Reported measurements

- NbOCl3 (P-421m): unit cell (measured) a = 10.9 Å, c = 3.95 Å
- H9C4N (P21/c, 205 K): unit cell (measured) 8.3 Å³ per atom
- C6H4ClNO2 (P1, 90 K): unit cell (measured) a = 3.68 Å, b = 6.94 Å, c = 7.04 Å
- C14H16B2FeO4 (C2/m, 150 K): unit cell (measured) 9.1 Å³ per atom
- H3C5Se2N4 (P21/c, 150 K): unit cell (measured) 12.7 Å³ per atom
- Ni2.9Cu0.1Ge (Pm-3m): unit cell (measured) a = 3.58 Å
- C7H5Br2NO2 (P-1, 293 K): unit cell (measured) 12.4 Å³ per atom
- Ni2Te3O8 (C2/c): unit cell (measured) a = 12.41 Å, b = 5.21 Å, c = 11.51 Å
- Ba3SnO (Imma, 100 K): unit cell (measured) a = 7.68 Å, b = 10.86 Å, c = 7.68 Å
- Mn2As (P4/nmm): unit cell (measured) a = 3.77 Å, c = 6.28 Å, 14.9 Å³ per atom
- SmCoSe2ClO6 (P-1): unit cell (measured) 15.4 Å³ per atom
- RbMnPO4 (P21, powder, 10 K): unit cell (measured) a = 8.95 Å, b = 5.43 Å, c = 9.1 Å
- Te (P3221, powder): unit cell (measured) a = 4.46 Å, c = 5.93 Å
- CrTe2 (P-3m1, film, 1 layer): unit cell (measured) a = 3.66 Å
- HoCo0.75Ni0.25C2 (Amm2, 295 K): unit cell (measured) a = 3.51 Å, b = 4.51 Å, c = 6.04 Å
- SrTbCuTe3 (Pnma, 293 K): unit cell (measured) a = 11.34 Å, b = 4.35 Å, c = 14.43 Å